Cd0.277Hg0.723Te
Band gap: 0.2 eV

K2Cd3Te4
Band gap: 2.26 eV

Cu2CdGeS3.2Se0.8
Band gap: 1.88 eV

SrCdSnS4
Band gap: 2.05 eV

CsCdTbSe3
Band gap: 2.67 eV

CsCdSmSe3
Band gap: 2.47 eV

Zn5CdSe6
Band gap: 2.43 eV

CdIn2S4
Band gap: 2.28 eV

CdGa2Se4
Band gap: 2.43 eV

Cs2Cd3Te4
Band gap: 2.45 eV